How wide is the band gap in BaCu3InS4? It's 2.02 eV.

CsBa2GeS4Cl is a wide-gap material with a band gap of around 3.33 eV.